YbOBr (P4/nmm, powder) by measurement -> unit cell a = 3.785 Å